Band-gap energy
- LiNiO2: 0.4 eV
- Li2CoSn3S8: 1.36 eV